| Material | Band gap (eV) |
|---|---|
| ThSO | 2.22 |
| Gd2TiZnO6 | 3.8 |